NpRh2Sn
Gap: 0 eV

Sc3Rh
Gap: 0 eV

MoRh2
Gap: 0 eV

Rh2S3
Gap: 0.8 eV

RhAsSb
Gap: 0.4 eV

Ce5Rh4
Gap: 0 eV

RhZr2
Gap: 0 eV

B4Rh4Th
Gap: 0 eV

NaRhO2
Gap: 1.8 eV

CeRh3C
Gap: 0 eV